| Compound | Forbidden gap (eV) |
|---|---|
| Ca2MgSi2O7 | 7.0 |
| MgZn3Te4 | 2.4 |
| Pb3MgNb2O9 | 3.41 |
| CaMg2N2 | 3.2 |
| MgBr2 | 8.2 |
| Mg3N2 | 2.8 |